Silver gallium sulfide (AgGaS₂) has a band gap of approximately 2.7 eV. Take the band gap of K₂Na₂Sn₃S₈ to be around 2.38 eV. Take the band gap of thallium vanadium sulfide to be 1.8 eV. SnS0.1Se0.9 possesses a band gap of approximately 0.86 eV.